BaBiTe3 (E_g = 0.26 eV) is a narrow-gap material. For BaSrTa2(NO2)2, the forbidden gap is about 1.95 eV. The valence and conduction bands of Ag2BaSiS4 are separated by about 2.2 eV. Ba2InSbSe5 and Ba1.25Sr0.75ZnWO6 have forbidden gaps of 1.92 and 3.34 eV, respectively. Ba3Y4O9's forbidden gap is about 5.59 eV.